It takes approximately 3.67 eV to lift an electron across the bandgap of Li2TiTeO6. LiVO3 is known to have a bandgap of 3.1 eV. Another example is Li2ZnSnSe4, with a bandgap of 2.0 eV. What is the bandgap of CsLiMoO4? It is 4.2 eV. Another example is Li2Mg2Ge2S6, with a bandgap of 3.18 eV. LiInO2 exhibits a bandgap of approximately 4.0 eV. With a bandgap of 2.0 eV, LiEuPSe4 is a semiconductor. Li0.95Zn0.05Ge1.95Ga0.05N3 has a wider bandgap (3.81 eV) than LiLa3GeS7 (3.02 eV). The conduction band of Li2Cd3(SeO3)4 lies 4.88 eV above its valence band.